It takes 0.22 eV to lift an electron across the band gap of MgTi(NiSb)2. Ca2Sb2O2S3 is a semiconductor. Its band gap is around 2.36 eV. CoSb3 exhibits a band gap of 0.23 eV. LaFe4Sb12 is a metal, with no band gap. $E_g$(MnSb2S4) = 1.0 eV. TaSb2 has no band gap: it is a metal. For Li3Sb (hexagonal), $E_g$ = 1.0 eV. FeSb2Te's band gap is 0.27 eV. The band gap in Ge2Sb2Te5 amounts to approximately 0.5 eV. Take the band gap of GaAs0.25Sb0.75 to be 0.68 eV.